With a gap of 3.87 eV, LaTa3O9 is a wide-gap material.

$E_g$(AgNb0.35Ta0.65O3) = 3.0 eV.